Laboratory data

Pt0.973Ta0.027 (Fm-3m, load 9.81 N) was studied experimentally, and its Vickers hardness equals 1.22 GPa.

YRh3B0.25C0.75 (Pm-3m) was studied experimentally, and its Vickers hardness equals 4.9 GPa.